Laboratory data

C8H7NO2 (P-1, 173 K) by measurement -> unit cell 9.72 Å³ per atom
ZnTeMoO6 (P21212, 293 K) by measurement -> unit cell a = 5.044 Å, b = 5.264 Å, c = 8.919 Å, 13.16 Å³ per atom
YbAu4 (I4/m) by measurement -> unit cell a = 6.628 Å, c = 4.128 Å, 18.13 Å³ per atom
SmAgAs2 (Pnma, powder) by measurement -> unit cell a = 20.963 Å
NaPF6 (Fm-3m) by measurement -> unit cell a = 7.614 Å, 13.79 Å³ per atom
Ag (P63/mmc) by measurement -> unit cell a = 2.93 Å, c = 4.79 Å, 17.81 Å³ per atom
Zn0.6Cu0.4CrFeO4 (Fd-3m) by measurement -> unit cell a = 8.386 Å
BaCo2As2 (I4/mmm) by measurement -> unit cell a = 3.954 Å, c = 12.652 Å
Zr5Pt3 (P63/mcm, powder, hexagonal Mn5Si3-type, 300 K) by measurement -> unit cell a = 8.182 Å, c = 5.384 Å
CeCu0.66In1.34 (P63/mmc) by measurement -> unit cell a = 4.799 Å, c = 7.681 Å
CoS (P63/mmc) by measurement -> unit cell a = 3.367 Å, c = 5.16 Å, 12.66 Å³ per atom
KMnSb (P4/nmm, powder, 295 K) by measurement -> unit cell c = 8.147 Å